AuGa₂ is metallic, so its gap is 0 eV.

EuAuAs is metallic, so its gap is 0 eV.

Au₅Sn is a metallic conductor, and has no gap.

The gap of Mn₂Au is 0 eV, as it is metallic.

AuPb₂ is a metal ($E_g$ = 0 eV).

BaAu₂S₂ possesses a gap of 2.49 eV.